Measured properties

Task: give the experimental result for BaTiO3 (P63/mmc, 6-layer polytype).
Answer: unit cell a = 5.724 Å, c = 13.965 Å

Task: give the experimental result for CeSI (Pbca).
Answer: unit cell a = 14.42 Å, b = 7.35 Å, c = 7.06 Å

Task: give the experimental result for NaNiF3 (Pnma, powder).
Answer: unit cell c = 5.369 Å

Task: give the experimental result for Co0.25Zn0.75Fe2O4 (Fd-3m, 295 K).
Answer: unit cell a = 8.414 Å

Task: give the experimental result for K2UH6C2SO13 (P-1).
Answer: unit cell 12.84 Å³ per atom

Task: give the experimental result for Ge3Ru2 (P-4c2).
Answer: unit cell a = 5.67 Å, c = 9.184 Å, 14.76 Å³ per atom

Task: give the experimental result for FeH2SO5 (C2/c, 298 K).
Answer: unit cell 10.12 Å³ per atom

Q: What unit cell has been measured for Mg0.4Ni0.6Al2O4 (Fd-3m)?
A: a = 8.048 Å.

Task: give the experimental result for ScAlAu2 (Fm-3m).
Answer: unit cell a = 6.53 Å

Task: give the experimental result for Ge0.4Sn0.6Te (R3m).
Answer: unit cell c = 10.752 Å

Q: What unit cell has been measured for Sr2Ti2Sb2OF2 (I4/mmm)?
A: a = 4.109 Å.

Task: give the experimental result for Zn0.95Co0.05O (P63mc, doped, wurtzite).
Answer: unit cell a = 3.25 Å, c = 5.206 Å

Task: give the experimental result for NpCoO3F6 (C2).
Answer: unit cell 15.07 Å³ per atom

Q: What unit cell has been measured for C9H10ON2 (P-1)?
A: 9.96 Å³ per atom.

Q: What unit cell has been measured for LuAl2 (Fd-3m, powder)?
A: a = 7.742 Å.

Task: give the experimental result for Mn2.4Ga (I4/mmm, 300 K).
Answer: unit cell a = 3.906 Å, c = 7.155 Å